composition	value (measured) [at.% Cr]
Al3Pd2 (P-3m1): Solid solubility limit of Cr in trigonal Al3Pd2 (the Al-Pd delta phase): the largest Cr content, in percent of all atoms, at which the phase keeps its structure, from a phase-diagram study with isothermal sections at 930-1020 degC	4
Nb5Si3 (I4/mcm, polycrystal): Cr dissolved in alpha-Nb5Si3 grains coexisting with Nb solid solution and Cr2Nb after 100 h at 1500 °C (saturation content on the Nb-rich side, as % of all atoms, ±0.1; the grains hold 60.5 at.% Nb and 38.0 at.% Si)	1.5